The band-gap energy is 3.7 eV for MgTiO3, 0 eV for Ti2Co, 2.04 eV for K2TiCu2S4, 0.24 eV for TiSiRu2, 3.16 eV for Ti0.997V0.003O2 and 0 eV for Ti0.625Mo0.375.